Consider Pb0.9Cd0.1I2, which has a forbidden gap of 2.4 eV.

Consider Ge38Sb8I8, which has a forbidden gap of approximately 1.16 eV.

Ag3SI (β) is known to have a forbidden gap of 1.11 eV.

BiOBr0.125I0.875's forbidden gap is 1.75 eV.

What is the forbidden gap of AuTeI? It is around 0.9 eV.

LaOI is characterized by a forbidden gap of approximately 4.82 eV.